| Material | Band gap (eV) |
|---|---|
| SrHgGeSe₄ | 2.42 |
| Hg₇InS₆Cl₅ | 2.54 |
| mercury thioindate | 2.0 |
| Hg0.85Mn0.15Se | 0.41 |
| Hg₄BiSe₂Cl₅ | 2.53 |
| KHgAs | 0.14 |